Values from experiment

As measured, W (Im-3m, by positron annihilation lifetime spectroscopy, on a recrystallised foil) is found to have a positron lifetime of 105 ps.

As measured, GaSb (F-43m, from the mean of published values) is found to have a positron lifetime of 256 ps.

As measured, InN (P63mc, roughly) is found to have a positron lifetime of 180 ps.

Au (Fm-3m) was studied experimentally, and its positron lifetime equals 117 ps.